Consider KGd(WO4)2, which has a band gap of 4.3 eV.

The valence and conduction bands of vanadium(III) oxide chloride are separated by approximately 2.0 eV.

How wide is the band gap in iron(II) pyroborate? It's about 3.6 eV.

Uranium dioxide possesses a band gap of around 2.1 eV.

Bismuth germanate (Bi4Ge3O12) is characterized by a band gap of around 4.1 eV.

DyOBr has a wider band gap (5.41 eV) than diindium trioxide (2.8 eV).

Going from tellurium trioxide (TeO3) to terbium sesquioxide (Tb2O3), the band gap rises from 3.25 eV to 3.8 eV.

AgSbO3 (ilmenite) is known to have a band gap of approximately 2.4 eV.